formula	formation enthalpy (lab-measured) [kJ/mol]
HfRh (Pm-3m, give or take 0.023)	-192
Ni3Ti (P63/mmc, 298 K)	-168.8
ZrSiO4 (I41/amd)	-2034
La2Sn2O7 (Fd-3m)	-3091